Laboratory data

compound	linear thermal expansion coefficient (lab-measured) [10⁻⁶/K]
AlN (P63mc, along c, at 300 K)	2.23
Hf (P63/mmc, polycrystal, 298 K)	5.9
SiO2 (P3221, in the basal plane, 298.15 K)	13.65
Li2O (Fm-3m, 300 to 1280 K)	33.6
Ni3V2O8 (Cmce, 295 K)	8
Zr2Ni (I4/mcm, powder, along c, 303 to 570 K)	11
LiF (Fm-3m, 300 K)	33.2
CuZn2InS4 (F-43m, powder, sphalerite, cation-disordered, 300 K)	8.7
Ti (P63/mmc, polycrystal, in the basal plane, 300 K)	9.37
BN (P63/mmc, powder, hexagonal layered, AA' stacking, along c, 298 to 1280 K)	42.3
Fe2N0.721C0.159 (P-31m, 295 to 573 K)	16.7
V (Im-3m, 298 K)	8.4